HoMo6S8 is a metal, with no band gap.

Consider Lu0.5Ho0.5VO4, which has a band gap of 3.68 eV.